| Compound | E_g (eV) |
|---|---|
| Nb₅Si₃ | 0 |
| GaNb₄Se₈ | 0.12 |
| NiNb₂O₆ | 2.2 |
| SrNbO₂N | 1.8 |